Cerium disilicide (CeSi₂) is metallic, so its band gap is 0 eV. CePtSi has no band gap: it is a metal. For LaIr₂Si₂, the band gap is zero. Uranium trisilicide is a metal (Eg = 0 eV). IrSiZr is metallic, so its band gap is 0 eV. YIr₂Si₂ is a metal, with no band gap.